Fe2SiSe4 has a 0.66 eV gap. Consider BaZr0.92Fe0.08O3, which has a gap of 3.2 eV. Another example is Co0.6Zn0.4Fe2O4, with a gap of around 1.32 eV. The gap of Al(FeB)2 is 0 eV, as it is metallic. Iron diphosphide (FeP2) (Eg = 0.37 eV) is a narrow-gap material. What is the gap of PtFe? It has none, as it is a metal.